## SiNi (Pnma): Upper bound on the equilibrium solubility of Fe in orthorhombic NiSi, from the Fe-Ni-Si phase diagram (the solubility does not exceed this value and may be lower)
Experimental results
value: 5 at.% Fe